composition	value (experimental) [at.% B]
C (P63/mmc, 2623 K): Maximum equilibrium solid solubility of substitutional boron in graphite, reached at 2350 °C (solubility measured from 1800 to 2500 °C)	2.35